For K2ZnTe2, E_g = 3.0 eV.

K2Sn2S5 is a semiconductor. Its forbidden gap is 2.36 eV.